| compound | value [eV per unit Al fraction], measured |
|---|---|
| AlAs (F-43m, film, 12 K): Linear coefficient of the indirect Gamma-X gap of Al(x)Ga(1-x)As in the Al fraction x, in the fit Eg = 1.988 + 0.207x + 0.055x^2 eV to samples with 0.38 < x < 0.81. Positive means that the gap widens with Al, so it narrows as Ga replaces Al | 0.207 |